The band gap is 0.98 eV for Mo0.91W0.09Te2, 1.04 eV for Cu₂Ga₄Te₇, 0 eV for Mo₆Te₈, 2.36 eV for ZnS0.5Te0.5, 0.63 eV for samarium(II) telluride and 1.38 eV for potassium hexaiodotellurate.